TiSe₂ (Eg = 0.08 eV) is a narrow-gap material. Ti₂SC is a metal (Eg = 0 eV). How wide is the band gap in MgTi₂(PO₅)₂? It's approximately 3.37 eV. La₄Ti₃O₁₂ has a wider band gap (3.9 eV) than MgTiO₃ (3.7 eV). Take the band gap of Cs2Sn0.5Ti0.5Br6 to be approximately 1.82 eV.